For Cu0.11Li0.89GaO2, $E_g$ = 3.0 eV.

La3WO6Cl3 is a wide-gap material with a gap of approximately 3.84 eV.